| Compound | $E_g$ (eV) |
|---|---|
| Hg7InS6Cl5 | 2.54 |
| RhAsS | 1.2 |
| Eu3S4 | 1.7 |
| BaPS3 | 4.3 |
| RbCuZrS3 | 1.44 |
| WS2 | 1.35 |
| BaHf0.057Zr0.943S3 | 1.87 |
| Gd2S3 | 2.55 |
| Co3In2S2 | 0 |
| CoPS | 0.4 |